| Material | $E_g$ (eV) |
|---|---|
| Cs3Sb1.86Bi0.14Cl9 | 2.88 |
| KZn₂BO₃Cl₂ | 6.39 |
| CoP₃ | 0.43 |
| Co(IO₃)₂ | 3.7 |